| Crystal | Eg (eV) |
|---|---|
| KBiSe₂ (alloy) | 0.84 |
| barium titanium selenide | 0.2 |
| HfS0.8Se1.2 | 1.54 |
| Sn₄Se₃S | 0.94 |